E_g(Ge0.825Sn0.175) = 0.38 eV. SnB₂O₃F₂ has a 5.1 eV band gap.